$E_g$(RbHfCuSe3) = 1.2 eV.

The gap of CsHfCuSe3 is 1.2 eV.

Hf2InC has no gap: it is a metal.

The gap in HfO2 amounts to around 5.8 eV.